Reported measurements

Q: What unit cell has been measured for Gd3Sb5O12 (I-43m)?
A: a = 10.856 Å, 15.99 Å³ per atom.

Task: give the experimental result for Ir3W (P63/mmc, powder).
Answer: unit cell a = 5.499 Å, c = 4.394 Å

Q: What unit cell has been measured for Bi2Pt3S2 (I213)?
A: a = 8.411 Å, 21.25 Å³ per atom.

Q: What unit cell has been measured for Pd0.21811Ag0.78189 (Fm-3m, film)?
A: a = 4.046 Å.

Q: What unit cell has been measured for BeI2 (Ibam)?
A: a = 6.025 Å, b = 11.316 Å, c = 6.035 Å, 34.29 Å³ per atom.

Q: What unit cell has been measured for HoMnO3 (P63cm, polycrystal)?
A: a = 6.14 Å, c = 11.415 Å.

Task: give the experimental result for C9H11AlO2S (P-1, 163 K).
Answer: unit cell 11.04 Å³ per atom

Q: What unit cell has been measured for C5H10O3N2 (P212121, 50 K)?
A: a = 7.462 Å, b = 9.49 Å, c = 9.727 Å, 8.61 Å³ per atom.

Q: What unit cell has been measured for C22F14 (P21/c)?
A: a = 15.51 Å, b = 4.49 Å, c = 11.449 Å.

Task: give the experimental result for ErI3 (R-3, powder).
Answer: unit cell a = 7.451 Å

Task: give the experimental result for Cu2ZnSnS0.4Se3.6 (I-4).
Answer: unit cell a = 5.676 Å, c = 11.311 Å

Q: What unit cell has been measured for ZrSe4Cl6 (P42/ncm)?
A: a = 10.896 Å, c = 10.41 Å, 28.09 Å³ per atom.

Q: What unit cell has been measured for CsGdMnSe3 (Cmcm, 153 K)?
A: a = 4.236 Å, b = 15.761 Å, c = 11.138 Å, 30.98 Å³ per atom.

Q: What unit cell has been measured for As2SO6 (P21212)?
A: a = 4.655 Å, b = 11.54 Å, c = 4.795 Å, 14.31 Å³ per atom.

Q: What unit cell has been measured for Y0.667Cu3Ti4O12 (Im-3, powder, cubic double perovskite, CaCu3Ti4O12 type)?
A: a = 7.377 Å.

Q: What unit cell has been measured for VClO (P2/c, powder, 2 K)?
A: b = 7.896 Å.

Task: give the experimental result for Mg3V2O8 (Cmce, powder).
Answer: unit cell a = 6.061 Å, b = 11.44 Å, c = 8.312 Å

Task: give the experimental result for C16H15 (P1, 100 K).
Answer: unit cell 9.04 Å³ per atom

Q: What unit cell has been measured for FeHO2 (Cmcm)?
A: a = 3.06 Å, b = 12.51 Å, c = 3.87 Å, 9.26 Å³ per atom.

Q: What unit cell has been measured for NaLiTe (Pnma, powder)?
A: b = 4.624 Å.

Task: give the experimental result for Na2ZnS2O8 (P2/c, 295 K).
Answer: unit cell 12.96 Å³ per atom

Task: give the experimental result for Cd2As3I (C2/c).
Answer: unit cell a = 8.436 Å, b = 9.594 Å, c = 7.952 Å

Q: What unit cell has been measured for LaAu0.991Sb2 (P4/nmm)?
A: a = 4.434 Å, c = 10.472 Å.

Q: What unit cell has been measured for Rh2S3 (Pbcn)?
A: a = 8.462 Å, b = 5.985 Å, c = 6.138 Å, 15.54 Å³ per atom.